Laboratory data

composition & method & resistivity [μΩ cm] \\
\hline
Re0.25W0.75O3 (Pm-3m, 298 K) & experiment & 3400 \\